The band-gap energy is 0.53 eV for TaFeSb, 2.06 eV for La2CuSbS5, 0.28 eV for Mg3Sb1.5Bi0.5 and 0 eV for U3Sb4Rh3.